Eg(Mg2Ge0.6Si0.4) = 0.75 eV.

Consider Mg2GeSe4, which has a bandgap of approximately 2.02 eV.

The bandgap of Cd0.56Mg0.44Se (2.7 eV) is narrower than that of Mg3Pb3TeP2O14 (4.96 eV).